- C13H6F4O4S (P212121, 120 K): unit cell (experimental) a = 6.25 Å, b = 7.37 Å, c = 26.47 Å
- CePdIn (P-62m): unit cell (experimental) a = 7.7 Å, c = 4.07 Å
- CrPt3 (Pm-3m): unit cell (experimental) a = 3.87 Å, 14.5 Å³ per atom
- SrGa4O7 (C2/c): unit cell (experimental) 14.1 Å³ per atom